The band gap of Li2PbSiS4 is about 2.51 eV. $E_g$(GeS0.15Se0.85) = 1.21 eV.